ZnTiO3 exhibits a band gap of about 3.1 eV. Na3C3N3O3 has a 5.06 eV band gap. Take the band gap of Ba3Sc2Ag2Se2O5 to be 2.58 eV. The accepted value for the band gap of NbAgSe2O7 is around 3.12 eV. The band gap of KNb3O8 is approximately 3.7 eV. What is the band gap of Bi2O2NCN? It is approximately 1.8 eV.